Some typical values of the band gap are 0 eV for SnMo6S8, 0 eV for Sr2FeMoO6, 0 eV for Mo and 1.7 eV for Ni2Mo3O8.